The band gap of ScCuCa0.01O2 is around 3.91 eV.

Ca5Al2Sb6 exhibits a band gap of around 0.5 eV.

CaPd2Bi2 is a metallic conductor, and has no band gap.

Ca5MnPb3 has no band gap: it is a metal.

The band gap is 6.97 eV in Ba2Ca(BO2)6, against 1.9 eV in CaFe2O4.

The band gap in Ca3V2O8 amounts to 3.55 eV.

For KCa2Nb3O10, the band gap is around 3.5 eV.

CaMo6S8 is a metal (Eg = 0 eV).

The band gap of CaNi3 is 0 eV, as it is metallic.